CsBa2Nb3O10 is a wide-gap material with a bandgap of 3.25 eV. It takes 3.2 eV to lift an electron across the bandgap of BaZr0.92Fe0.08O3. Li2BaSnSe4 exhibits a bandgap of 2.18 eV. Ba5In4Bi5 is metallic, so its bandgap is 0 eV. Going from BaCu2Ge0.3Sn0.7Se4 to BaCu3InS4, the bandgap rises from 1.57 eV to 2.02 eV. BaGe3 has a bandgap of 0 eV. It is a metal. The bandgap of BaBiTe3 (0.26 eV) is narrower than that of BaZr0.999Bi0.001O3 (4.9 eV). It takes around 1.88 eV to lift an electron across the bandgap of BaHf0.331Zr0.669S3.